Experimental results

[experimental] WS2 (R3m, film, 1 layer, 6 K): Depth below the conduction band minimum of the second empty in-gap level (state IIa, the lower of a spin-orbit pair) of an isolated Cr atom substituting W in monolayer WS2, by tunnelling spectroscopy at about 6 K (bias in mV, equal to meV; positive means below the band edge; dilute Cr, about 1e10 per cm2): value = 300 mV
[experimental] P (Cmce, 4.6 K): Sample bias above the Fermi level (positive = empty states; 9 +/- 2 mV) of the single in-gap resonance at deeper-lying defects in p-type black phosphorus that the authors assign to single P vacancies; the Fermi level lies within 30 meV of the valence band edge. Other work assigns the same dumbbell-shaped STM feature to substitutional Sn: value = 9 mV
[experimental] C (P63/mmc, 5.3 K): Approximate position of the localized pi state around an isolated substitutional (graphitic) N atom in the surface layer of graphite, as the sample bias of its tunnelling peak; positive means an unoccupied state above the Fermi level (dilute limit): value = 500 mV